Values from experiment

compound	migration barrier (experimental) [eV]
Br4GaLi (P21/c, give or take 0.064, as the activation energy of local diffusion, from 100 to 400 K, by muon-spin spectroscopy, on a powder, for Li)	0.35
Li2O2 (P63/mmc, an activation energy that may include making the defects, from 423 to 473 K, from the ionic conductivity, on a polycrystal, for Li)	0.95